The band gap is 0 eV for Zr₂SC and 2.5 eV for gallium(II) sulfide (GaS).